The band gap of ZnCe6Si2S14 is around 1.8 eV. Going from RuS2 to BaScCuS3, the band gap rises from 1.3 eV to 2.06 eV. YS is metallic, so its band gap is 0 eV. E_g(CaIn2S4) = 1.98 eV. Ag2HgSnS4 is a semiconductor whose band gap is about 1.38 eV.